composition & method & formation enthalpy [kJ/mol] \\
\hline
CsICl2 (R-3m, powder) & experiment & -511 \\
Sc5Sb3 (Pnma, powder, 298 K) & experiment & -763 \\
TlAgTe2 (I-4m2, 298 K) & experiment & -62 \\
Co2FeGe (Fm-3m, powder, 298 K) & experiment & -46 \\